The accepted value for the band gap of RbCl is 8.29 eV. The valence and conduction bands of Cs3Sb1.86Bi0.14Cl9 are separated by 2.88 eV. The conduction band of BiOCl lies around 3.22 eV above its valence band. For CrCl3, E_g = 3.0 eV.